Band gap
- RbZn4As3: 0.58 eV
- rubidium molybdenyl iodate (RbMoO3(IO3)): 3.1 eV
- RbEuAsS3: 2.0 eV
- rubidium bromide (RbBr): 7.4 eV